Band gap
- lutetium orthovanadate: 3.8 eV
- lithium metagermanate (Li2GeO3): 6.0 eV
- disilver chromate (Ag2CrO4): 1.8 eV
- Ca3Fe2Cl2O5: 2.08 eV
- YOs4P12: 0 eV
- OsBe2: 0 eV